Table 7. Energy gap of some solids
Material	E_g (eV)
LiLaSiS4	3.71
LaORuP	0